The band gap of OsBe2 is 0 eV, as it is metallic.

The band gap in RbBe2BO3F2 amounts to about 8.18 eV.

Another example is BeSe, with a band gap of around 4.2 eV.

Take the band gap of Cd0.9Be0.1Te to be about 1.72 eV.

The band gap of NbBe2 is 0 eV, as it is metallic.

RhBe2 is metallic, so its band gap is 0 eV.